What is the gap of TiOBr? It is 1.65 eV.

How wide is the gap in Gd2Ti2O7? It's about 3.5 eV.

What is the gap of Ti75Ta25? It has none, as it is a metal.

With a gap of around 0.08 eV, TiSe2 is a narrow-gap material.

Another example is SrTiO3, with a gap of 3.2 eV.

Consider Sr3Ti2O5F4, which has a gap of 3.51 eV.

What is the gap of TiO2 (rutile)? It is around 3.0 eV.

The gap of Bi4Ti3O12 is approximately 3.1 eV.

Ti4O7 has a gap of around 0.25 eV.

Consider CoTiO3, which has a gap of approximately 2.25 eV.